Table 9. Bandgap of some solids
Material	$E_g$ (eV)
SrNb₂V₂O₁₁	2.01
GdV₂BiO₈	2.6
V₃Pd	0
V₃Pb	0